The bandgap of KHgAs is 0.14 eV.

Hg3Mg5 is a metal (E_g = 0 eV).

CaHg has a bandgap of 0 eV. It is a metal.

Hg2Cl2 possesses a bandgap of approximately 3.5 eV.

Another example is Cd0.2995Hg0.7005Te, with a bandgap of about 0.23 eV.

Mercuric sulfate is characterized by a bandgap of 4.13 eV.

CaHg5 is a metallic conductor, and has no bandgap.

What is the bandgap of mercury monoxide (HgO)? It is 2.2 eV.

AgHgPS4 is a semiconductor whose bandgap is approximately 2.63 eV.

CaHg3 has no bandgap: it is a metal.